Eg(Sr3.00N0.97O0.050Bi1.060) = 0.89 eV. Lanthanum hafnium oxynitride (LaHfO₂N) is a wide-gap material. Its gap is 3.35 eV. Take the gap of C₁₆H₂₄Br₂Cl₂CuN₂ to be 2.09 eV. Going from BaHfN₂ to C₄H₁₀N₂O₄, the gap rises from 2.17 eV to 5.1 eV. Copper tantalum nitride is known to have a gap of about 1.5 eV. Ga0.999Eu0.001N exhibits a gap of about 3.39 eV. The gap in magnesium silicon nitride amounts to 5.6 eV. The valence and conduction bands of MnZn(GeN₂)₂ are separated by 2.6 eV. C₁₆H₂₄Cl₄CuN₂ is a semiconductor. Its gap is about 2.53 eV.